- CuBr2 (C2/m, powder, 295 K): Contraction of the a axis (C2/m, across the chains) under hydrostatic pressure, from ambient pressure to 10.2 GPa at room temperature (positive means shorter): value (experimental) 10.9 %
- GaN (P63mc): Fraction of trace Be atoms on substitutional Ga sites in p-type GaN when implanted at 800 degC (the rest are interstitial; error 10-15%): value (experimental) 97 %
- GaN (P63mc, 6-layer polytype, film): Strain of the GaN layers along the in-plane [1-100] direction, relative to bulk GaN (negative is compression), in a (11-20) GaN/AlN multilayer with 2 nm GaN wells and about 10 nm AlN barriers; c is clamped by the SiC substrate (-2.8% in GaN): value (experimental) -2.5 %
- YVO3 (Pnma, powder, 77 K): Contraction (positive means shorter) of the 5.6 A axis of YVO3 (b in Pbnm, a in Pnma) on cooling through 77 K, where the spin order changes from C-type to G-type together with the orbital order: value (experimental) 0.64 %